| Crystal | $E_g$ (eV) |
|---|---|
| Al0.66In1.34Se3 | 2.2 |
| Mn2AlB2 | 0 |